It takes around 1.4 eV to lift an electron across the band gap of AgGa0.5In0.5Se2. $E_g$(SrGa2Te4) = 0.93 eV.